Table 5. Bandgap of some solids
Material	E_g (eV)
Bi2Zr2O7	2.27
Zn2GeO4	4.68
RbIO3	4.0
ZnFe2O4	1.9
Li2PdO3	2.29
GeO2 (rutile)	4.68